{"formula": "ZnSnO3 (R3c, powder): Band gap of the ilmenite-type (R-3) polymorph of ZnSnO3 from optical absorption (the gap itself, not its difference from the LiNbO3-type R3c phase)", "source": "measured", "value [eV]": 3.7}
{"formula": "NaNbO3 (R3c, nanostructure): Indirect band gap of cubic Pm-3m NaNbO3, kept at room temperature as nanoparticles under 10 nm (absolute value; orthorhombic Pbcm NaNbO3 gave 3.43 eV in the same work, and R3c was not measured)", "source": "measured", "value [eV]": 3.27}
{"formula": "InSe (R3m): Depth below the conduction band edge of the deeper of two donor levels in Ge-doped n-type InSe, associated with the 1.28 eV emission band at 77 K (approximate)", "source": "measured", "value [eV]": 0.09}
{"formula": "CdTe (F-43m, film, zinc blende): valence-band shear deformation potential b, earlier experiment", "source": "measured", "value [eV]": -1.05}